The gap is 3.0 eV for Na6ZnSe4, 1.78 eV for Cu1.95Zn1.00Ge0.37Si0.64Se4, 3.3 eV for Zn3(PS4)2, 3.21 eV for Zn2NCl, 3.02 eV for ZnGa2GeN4 and 0 eV for MgZn.